With a bandgap of 1.54 eV, Cu2.06Zn1.02Ge0.57Si0.41Se4 is a semiconductor. For Cu2.07Zn1.06Ge0.86Si0.10Se4, the bandgap is around 1.36 eV. Ag₂SrSiS₄ is known to have a bandgap of approximately 2.08 eV. CaSiN₂ (orthorhombic) exhibits a bandgap of approximately 4.16 eV. Another example is SiP, with a bandgap of 1.71 eV. YSi₂ is a metal, with no bandgap. LuPd₂Si₂ is metallic, so its bandgap is 0 eV. What is the bandgap of SiAs? It is approximately 1.45 eV. Eg(Ag₂In₂SiSe₆) = 1.68 eV. Take the bandgap of Zn₂SiO₄ to be 5.4 eV.